Experimental results

compound	value (measured) [eV]
Si (Fd-3m): Depth below the conduction-band minimum (Ec - 0.35 eV; positive means deeper in the gap) of the electron trap attributed to substitutional Fe in n-type Si with trace iron. The site is inferred only from the level's stability at room temperature and 200 degC	0.35
RbCaF3 (Pm-3m): Photon energy at the peak of the F-centre optical absorption band (one electron trapped at a single F vacancy) in irradiated RbCaF3; an absolute transition energy inside the band gap, not a shift of the gap; temperature and defect concentration not stated	3.02
ZrTe2 (P-3m1, 4-layer polytype, film, 1 layer, 300 K): Indirect gap of single-layer ZrTe2 in its normal phase at 300 K, as the conduction band bottom at M minus the valence band top at Gamma; negative means the bands overlap, so the monolayer is a semimetal, with a smaller overlap than the bulk	-0.06
AlCuSe2 (I-42d, 77 K): Bowing parameter b of the B exciton energy (second valence band to conduction band) of CuAl(SxSe1-x)2 at 77 K as S replaces Se, in E = 3.709x + 2.849(1-x) - b x(1-x) eV; positive b means the energy lies below the straight line from CuAlSe2 to CuAlS2	0.39
Fe2O3 (R-3c): Donor ionisation energy of n-type Ge-substituted hematite (Fe2-xGexO3, x at most about 0.02), taken as the activation energy of the basal-plane resistivity between 77 and 300 K; the authors note that it is also consistent with Fe(II)-Fe(III) electron hopping	0.12
W (Im-3m): Migration barrier of a single W vacancy in bcc tungsten, from vacancy recovery that sets in near 550 K, ±0.05 eV	1.85
AlFe (Pm-3m): Formation enthalpy of a thermal vacancy in Fe-rich B2 FeAl (Fe55Al45), +/- 0.1 eV; positive is the energy cost of making the vacancy. An effective value: the length change does not tell which sublattice is vacant	1
CsCl (Pm-3m): Photon energy of the lowest of three luminescence bands seen in Br-doped CsCl, in a study of excitons localized at Br ions (emission after lattice relaxation, not an absorption edge or band gap)	3.84
Cd(InS2)2 (Fd-3m, film): S vacancy level in CdIn2S4: energy of the room-temperature photoluminescence band assigned to an electron falling from the sulfur-vacancy donor level to the valence band (optical height above the valence band; assignment follows earlier work)	1.76
ZnCu2SnSe4 (I-4, film): Acceptor level assigned to the Cu vacancy in Cu2ZnSnSe4, as its height above the valence band maximum (trap activation energy, +/-0.01 eV; the two Cu sites are not distinguished)	0.03
SrO (Fm-3m): Energy needed to form one Schottky pair (one Sr vacancy plus one O vacancy) in SrO, lower end of the 3.7-4.0 eV range estimated from high-temperature experiments; positive means it costs energy	3.7
GaN (P63mc, film): Fundamental band gap of zinc-blende (cubic) GaN, against 3.43 eV for wurtzite GaN in the same study: going from wurtzite to zinc blende lowers the gap by 0.18 eV	3.25
GaCuSe2 (I-42d, film): Band-gap bowing parameter b for Ag replacing Cu in Cu(1-w)Ag(w)GaSe2, w from 0 to 1, defined by Eg(w) = (1-w)Eg(0) + w Eg(1) - b w(1-w); positive b means the gap lies below the straight line between the end members (the same b was found at every Ga/(In+Ga) ratio, including the In-free one)	0.2
BaF2 (Fm-3m, nanostructure): Activation energy of long-range fluoride-ion conduction in nanocrystalline BaF2 with 50% of the Ba replaced by Ca, the minimum over composition, down from 0.78 eV in undoped BaF2 milled the same way	0.61
CsPb2Cl5 (I4/mcm): Band gap (absorption edge) under a hydrostatic pressure of 3.78 GPa; it is lower than the 4.269 eV of the same crystal at atmospheric pressure	4.227
GaP (F-43m): Thermal ionization energy of the Zn acceptor in GaP (level above the valence-band maximum) at the lowest Zn concentration studied, 6.7e16 cm-3; uncertainty 0.002 eV. It falls rapidly above 2e17 cm-3, and conduction is metallic at 2.1e19 cm-3	0.06